Bandgap
- KBiS₂ (alloy): 1.23 eV
- KTaN₂: 2.5 eV
- K₂Pb₃C₃O₉F₂: 4.32 eV
- K₂ZnSe₂: 3.4 eV